Na₂In₂GeSe₆ has a band gap of approximately 2.47 eV.

How wide is the band gap in Na₂Nb₄O₁₁? It's around 3.6 eV.

Na₂BaSnS₄ has a 3.27 eV band gap.

The accepted value for the band gap of Na₂Ti₆O₁₃ is approximately 3.5 eV.